Some typical values of the band gap are 0 eV for Na₂Ba₆Si₄₆, 2.48 eV for NaInS0.5Se1.5, 0 eV for NaMo₆S₈, 4.85 eV for sodium bromate, 2.8 eV for silver metaniobate (AgNbO₃) and 2.6 eV for RbPb₂Nb₃O₁₀.